Sr(ZnSb)2 is a narrow-gap material with a band gap of approximately 0.27 eV.

The band gap of Sb1.97Cr0.03Te3 (0.17 eV) is narrower than that of Mg(SbO3)2 (4.05 eV).

Ca5In2Sb6 is known to have a band gap of about 0.64 eV.